In the laboratory, Sr2CrNbO6 (Fm-3m, powder) shows a unit cell of a = 7.87 Å.
According to lab measurements, V3Ge (Pm-3n, polycrystal) has a unit cell of a = 4.79 Å.
According to lab measurements, KCeH2S2O9 (P21/c, 293 K) has a unit cell of 13.2 Å³ per atom.
In the laboratory, C12H12CdI2N6 (P-1, 296 K) shows a unit cell of 12.4 Å³ per atom.